| Compound | E_g (eV) |
|---|---|
| Sr3MgSi2O8 | 5.96 |
| MgAl2S4 | 4.14 |
| Mg3As2 | 2.6 |
| MgSe | 4.05 |
| MgTi2(PO5)2 | 3.37 |
| LiMgBi | 0.4 |